For AuZn, the band gap is zero.

The band gap in Cs3ZnI5 amounts to around 4.33 eV.

Zinc germanium diarsenide is a semiconductor with a band gap of approximately 1.15 eV.

Consider ZnBaOS, which has a band gap of about 3.9 eV.

Ag5Zn8 is a metallic conductor, and has no band gap.

EuZn2Sb2 is a narrow-gap material with a band gap of 0.45 eV.